For manganese monoboride, the energy gap is zero.

What is the energy gap of YbAlB4? It has none, as it is a metal.

Dysprosium nickel borocarbide (DyNi2B2C) is a metal, with no energy gap.

Thulium nickel borocarbide is a metal (Eg = 0 eV).

With an energy gap of 6.97 eV, Ba2Ca(BO2)6 is an insulator.

La3Ru8B6 has an energy gap of 0 eV. It is a metal.

Titanium diboride has an energy gap of 0 eV. It is a metal.

For B4Rh4Tm, the energy gap is zero.

For CeCo3B2, the energy gap is zero.

Cr2B5 has no energy gap: it is a metal.